Some typical values of the band gap are 2.47 eV for Na₂In₂GeSe₆, 1.58 eV for AgInGeSe₄, 0 eV for Hf₃Ge₂, 0 eV for CeCoGe₃, 1.0 eV for BaGe₂, 1.37 eV for Cu₇GeSe₅I, 2.47 eV for SiHO0.14, 3.8 eV for U₃F₁₂(H₂O), 5.15 eV for In(OH)₃ and 6.18 eV for CH₄N₂O.